TiO2 (P42/mnm, powder): Slope dc/dx of the c lattice constant of rutile Ti1-xGexO2 with Ge fraction x, for x from 0 to 0.23; negative means that c shrinks from 0.2960 nm as Ge replaces Ti | experimental | value -0.0075 nm per unit x